CaRuO₃ is metallic, so its bandgap is 0 eV. With a bandgap of 3.2 eV, CaMg₂N₂ is a wide-gap material.